The band gap of zirconium monogermanide (ZrGe) is 0 eV, as it is metallic.

Hg₂GeTe₄ is a narrow-gap material whose band gap is approximately 0.4 eV.

The band gap of SrGeOSe₂ is about 3.16 eV.

The band gap in Eu₃Ag₂Ge₂Se₈ amounts to 2.0 eV.

SrPdGe₃ is metallic, so its band gap is 0 eV.

Sr₃GeOS₄ exhibits a band gap of around 4.1 eV.